Some typical values of the band gap are 2.8 eV for Tl4CdI6, 4.1 eV for CsCdBr3, 0.84 eV for CdTl2Se4, 2.3 eV for CdFe2O4, 1.99 eV for ZnCd2Se3, 2.26 eV for K2Cd3Te4, 1.98 eV for Ca2CdP2, 1.0 eV for Ca2CdAs2, 1.0 eV for CdAs2 and 3.5 eV for CdI2.